| Material | Band gap (eV) |
|---|---|
| magnesium arsenide | 2.6 |
| dimagnesium silicide (Mg2Si) | 0.78 |
| magnesium metatitanate | 3.7 |
| MgZn | 0 |
| magnesium selenide | 4.05 |
| Cd0.56Mg0.44Se | 2.7 |